CsHgGdSe₃ (E_g = 2.54 eV) is a semiconductor.

For HgIBr, the energy gap is 2.7 eV.